{"formula": "ZnTe (F-43m, film, 19 K): Energy of the light-hole 1s free exciton, the lowest band-edge transition (bound by about 12.5 meV), in ZnTe under about +0.071% tensile biaxial strain in the (001) plane (strain estimated from the thermal expansion mismatch); an absolute energy, not a shift", "source": "measured", "value [eV]": 2.375}
{"formula": "Se (P3121): Centre photon energy of the higher of two deep (below-gap) luminescence bands from the As defect in trigonal Se doped with 1-150 ppm As; undoped crystals instead show a broad defect band near 0.72 eV", "source": "measured", "value [eV]": 0.8}
{"formula": "GaP (F-43m): First acceptor level (-/0, Fe2+/Fe3+) of dilute Fe on the Ga site of GaP, above the valence-band top, from absorption in a p-i-n diode", "source": "measured", "value [eV]": 0.86}
{"formula": "InAs (F-43m, film, 77 K): Initial rise of the band gap per unit P fraction x on As sites at 77 K: linear coefficient B in the fit Eg = A + Bx + Cx^2 to InAs1-xPx, 0 < x < 0.735; positive means that P widens the gap", "source": "measured", "value [eV]": 0.714}